SrFe4As12 has a band gap of 0 eV. It is a metal. YbFe4Sb12 is metallic, so its band gap is 0 eV. K0.8Fe1.6Se2 is a semiconductor whose band gap is 0.5 eV. FeSi2 possesses a band gap of around 0.85 eV.